Some typical values of the forbidden gap are 0.28 eV for Pb0.975Na0.025Se0.5S0.25Te0.25, 3.83 eV for NaTePO5, 0 eV for Na3Si17 and 2.17 eV for Na4SnSe4.